Experimental results

[experimental] CaC6 (R-3m, polycrystal, 295 K): pressure coefficient of lattice constant c, dc/dP (linear fit, 0.1 to 9 GPa): value = -0.081 Å/GPa